formula & method & unit cell \\
\hline
Ce2Si3Ni (P6/mmm) & experiment & c = 4.3 Å \\
ErCl3O12 (P63/m) & experiment & a = 9.2 Å, c = 5.6 Å, 12.8 Å³ per atom \\